CaB6's band gap is 1.0 eV.

CaBi3 is metallic, so its band gap is 0 eV.

CaSe is a wide-gap material. Its band gap is 3.85 eV.

The conduction band of CaTa4O11 lies around 4.4 eV above its valence band.